For Ba2Mg(BO2)6, $E_g$ = 6.97 eV.

BiOF has a 3.6 eV band gap.

Al23O27N5 is known to have a band gap of 6.2 eV.

Fe2TiO5 has a band gap of 2.2 eV.

The band gap in InOOH amounts to 3.7 eV.

BaZnBO3F possesses a band gap of 5.56 eV.